Table 8. Band gap of some solids
Material	E_g (eV)
Lu2S3	3.18
LuB2Ru3	0